## SrAl4O7 (C2/c)
Experimental results
Eu2+ Stokes shift: 0.47 eV

## SrBPO5 (P3121)
Experimental results
Eu2+ Stokes shift: 0.29 eV

## Li2O4SiSr (P3121)
Experimental results
Eu2+ Stokes shift: 0.26 eV

## RbBr (Fm-3m, from compiled spectroscopic data)
Experimental results
Eu2+ Stokes shift: 0.17 eV